Some typical values of the band gap are 1.26 eV for La3LuSe6, 2.23 eV for LaS0.108Se0.892F, 3.15 eV for Pb2Nb2Se4O15, 1.46 eV for ZrSSe, 1.3 eV for Ga2Se1.2Te1.8, 0.3 eV for PbSe0.5Te0.5, 5.4 eV for KSc(SeO3)2, 2.89 eV for NaInS1.5Se0.5, 1.26 eV for Cu2GeS1.2Se1.8 and 2.19 eV for Ga0.8In1.2Se3.